For Cu2MgSiS4, E_g = 3.2 eV. What is the band gap of CuGe2Hf? It has none, as it is a metal. How wide is the band gap in CuCl? It's about 3.4 eV. Cu3YS3 possesses a band gap of 1.78 eV. For CuSe2, the band gap is zero. What is the band gap of SrCuO2? It is 1.42 eV.